BaTa2V2O11 has a wider band gap (2.36 eV) than V3O5 (0.62 eV). It takes around 7.2 eV to lift an electron across the band gap of ScPO4. Take the band gap of SbO2 to be 3.26 eV.